Band-gap energy
- GdNbO₄: 4.93 eV
- CoNb₃S₆: 0 eV
- RbPb₂Nb₃O₁₀: 2.6 eV
- Sr₂GaNbO₆: 3.8 eV
- NbTe₂: 0 eV
- PtNb: 0 eV
- Nb: 0 eV
- LiBi₄Nb₃O₁₄: 3.0 eV
- NbS₂Cl₂: 1.89 eV
- NbAs₂: 0 eV